It takes around 1.4 eV to lift an electron across the band gap of OsSi2. ZrSiO4 has a band gap of about 6.5 eV. Si is characterized by a band gap of 1.12 eV. Ca6SiGeO2 is a semiconductor whose band gap is 0.84 eV. SmPt3Si is a metal, with no band gap. Tb2Al3Si2 is metallic, so its band gap is 0 eV. SiO2 is characterized by a band gap of 9.0 eV. The valence and conduction bands of Ir3Si5 are separated by 1.2 eV. For SrAlSiH, the band gap is approximately 0.63 eV. Li2In2SiSe6 has a 2.54 eV band gap.